CeAu2Si2 has a band gap of 0 eV. It is a metal. Take the band gap of CeCd3P3 to be 0.75 eV.